## Al (Fm-3m, face-centred cubic)
Experimental results
elastic constant C11: 107 GPa

## HfC (Fm-3m)
Experimental results
elastic constant C11: 500 GPa

## C (P63/mmc, 300 K)
Experimental results
elastic constant C11: 1109 GPa

## Ag (Fm-3m, 300 K)
Experimental results
elastic constant C11: 124 GPa